La₂Rh₃Ge₅
Band gap: 0 eV

LaRh₅
Band gap: 0 eV